Band-gap energy
- HoNiSb: 0.15 eV
- Ni0.3333TiS2: 0 eV
- TmNiSb: 0.26 eV
- YSi₃Ni: 0 eV
- LaNiC₂: 0 eV
- LaNiSn: 0 eV